Table 7. Band gap of some solids
Material	E_g (eV)
SmMo6S8	0
Rb3Na(MoO4)2	4.84